Lu2Fe3Si5 is a metal, with no forbidden gap. LaPt2Si2 is a metal ($E_g$ = 0 eV). Ce2Ni3Si5 is a metal, with no forbidden gap. LaNi9Si4 is metallic, so its forbidden gap is 0 eV. Al4SiC4 has a 2.5 eV forbidden gap. U3Si has no forbidden gap: it is a metal.